Values from experiment

By experiment, one obtains for YbTaO4 (P2/c, fitted from 150 to 300 K, from the magnetic susceptibility, on a powder) an effective paramagnetic moment of 4.84 μB.

Measurements on USb2 (P4/nmm) yield an effective paramagnetic moment of 3.04 μB.

Measurements on TbTaO4 (P2/c, fitted from 50 to 300 K, by a Curie–Weiss fit, on a polycrystal) yield an effective paramagnetic moment of 9.65 μB.

Measurements on Tb2CoGa8 (P4/mmm, in the basal plane, with the field along a, up to 300 K, from the magnetic susceptibility, on a single crystal) yield an effective paramagnetic moment of 9.55 μB.